| Compound | Forbidden gap (eV) |
|---|---|
| CoU6 | 0 |
| Co2Nb | 0 |
| CoCl2 | 3.35 |
| PtCo | 0 |
| CoP2 | 0.34 |
| CoTa3S6 | 0 |
| Co2CrAl | 0 |
| CoAs | 0 |
| Co2O3 | 1.8 |
| BaCoSO | 1.3 |